The band gap is 0.26 eV for ruthenium monosilicide (RuSi), 0 eV for PuRu₂, 0 eV for B₄LuRu₄, 0 eV for Y₃Ru₄Ge₁₃, 0.38 eV for ruthenium tetraphosphide and 0.34 eV for Ru₂Ge₃ (high-temperature).